Reported measurements

[measured] Bi4Br2O5 (P21): unit cell = 19.79 Å³ per atom
[measured] EuCo1.6Ni0.4P2 (I4/mmm): unit cell = a = 3.802 Å, c = 11.14 Å
[measured] H5C2NO (R3c): unit cell = a = 11.526 Å, c = 13.589 Å, 9.65 Å³ per atom
[measured] CdSnAs2 (I-42d): unit cell = a = 6.09 Å, c = 11.94 Å
[measured] CoH2C2O4 (P21/c, 180 K): unit cell = 14.94 Å³ per atom
[measured] PrB6 (Pm-3m): unit cell = a = 4.121 Å, 10.00 Å³ per atom
[measured] La2CoIr0.35Ti0.65O6 (P21/c, 295 K): unit cell = a = 5.565 Å, b = 5.599 Å
[measured] Hg6Sb5Br7 (Pa-3): unit cell = a = 12.978 Å, 30.36 Å³ per atom
[measured] BaCdVO(PO4)2 (Pca21, orthorhombic low-temperature phase, Pca21 setting, 120 K): unit cell = a = 8.862 Å, b = 8.891 Å, c = 18.858 Å
[measured] Eu2Ta2O7 (Cmcm): unit cell = a = 3.954 Å, b = 27.142 Å, c = 5.692 Å, 13.88 Å³ per atom
[measured] Fe7Sb10Cl8O18 (P-1, 293 K): unit cell = 17.82 Å³ per atom
[measured] C5H7NO2 (P-1, 100 K): unit cell = 8.88 Å³ per atom
[measured] Ca3Mg2Ni13 (R-3m): unit cell = a = 4.978 Å, c = 36.18 Å
[measured] H14C6NClO (P21, 293 K): unit cell = 9.12 Å³ per atom
[measured] Co1.5FeTi0.5Al (Fm-3m): unit cell = a = 5.793 Å
[measured] V0.05TaS2 (P63/mmc, doped, 4Hb, 300 K): unit cell = a = 3.32 Å, c = 23.954 Å
[measured] C19H17NO3 (P-1, 296 K): unit cell = 9.63 Å³ per atom
[measured] Cd0.8Zn0.2Se (P63mc, hexagonal wurtzite): unit cell = a = 4.25 Å, c = 6.93 Å
[measured] K2Al2Sb3 (P21/c, 293 K): unit cell = 31.62 Å³ per atom
[measured] Ca0.937Fe0.063O (Fm-3m): unit cell = a = 4.791 Å
[measured] CH2N5 (P-1, 173 K): unit cell = 9.92 Å³ per atom
[measured] C18H18Cl2F4N2Pd (P-1, 291 K): unit cell = 11.18 Å³ per atom
[measured] GaV4Se8 (F-43m, powder, cubic lacunar spinel, 300 K): unit cell = a = 10.141 Å
[measured] C12H12Br2Cl2CuN2 (P-1, 111 K): unit cell = a = 6.095 Å, b = 7.472 Å, c = 9.565 Å
[measured] IrRh2 (Fm-3m): unit cell = a = 3.81 Å
[measured] YbPd2P2 (I4/mmm, powder, ThCr2Si2-type tetragonal, 300 K): unit cell = a = 4.1 Å, c = 9.72 Å
[measured] SrNb6O16 (Amm2, powder): unit cell = a = 3.954 Å, b = 10.187 Å, c = 14.786 Å
[measured] ZnGeP2 (I-42d): unit cell = a = 5.46 Å, c = 10.76 Å, 20.05 Å³ per atom
[measured] Ba3P2 (I-43d): unit cell = a = 9.752 Å
[measured] Li6Zn3B4O12 (P-1, 296 K): unit cell = 10.04 Å³ per atom
[measured] Li0.9415Fe0.0333Nb1.005O3 (R3c): unit cell = a = 5.146 Å, c = 13.845 Å
[measured] FeTe0.9Se0.1 (P4/nmm): unit cell = a = 3.821 Å, c = 6.234 Å